Cd0.37Zn0.63Se possesses a band gap of 2.23 eV. The accepted value for the band gap of CdGa2S2Se2 is 2.67 eV.